What is the band gap of Cs₂SnGeBr₆? It is around 1.9 eV. It takes 8.3 eV to lift an electron across the band gap of BaBrF. Another example is BiI0.3Br0.7, with a band gap of approximately 0.2 eV. For Re₆S₈Br₂, $E_g$ = 1.7 eV. With a band gap of 0.6 eV, Te₂Br is a semiconductor. SbSeBr's band gap is 1.84 eV.